The band gap in Cs3Sb1.48Bi0.52Cl9 amounts to 2.83 eV.

The band gap in BiSI amounts to approximately 1.63 eV.

For Ca6Sb0.94Bi1.06N2, the band gap is around 1.1 eV.

Ba2Bi3 is a metal, with no band gap.

BiCu is a metallic conductor, and has no band gap.

Eu(MgBi)2 has a band gap of about 0.3 eV.

AgBi is a metal, with no band gap.

CoBi3 has no band gap: it is a metal.

SrPd2Bi2 is metallic, so its band gap is 0 eV.

The band gap of Ge(BiTe2)2 is around 0.2 eV.